BaBrF exhibits a band gap of 8.3 eV.

Take the band gap of BaCuTeF to be 2.3 eV.

BaMo6Se8 has a band gap of 0 eV. It is a metal.

The band gap of Ag2BaGeSe4 (1.57 eV) is narrower than that of Cu2BaGeSe4 (1.88 eV).

Another example is BaBiBS4, with a band gap of about 2.34 eV.

With a band gap of approximately 2.06 eV, BaScCuS3 is a semiconductor.

Ba2SnSe3F2 (E_g = 2.49 eV) is a semiconductor.

The band gap of BaTaO2N is 1.8 eV.

What is the band gap of BaCoSO? It is approximately 1.3 eV.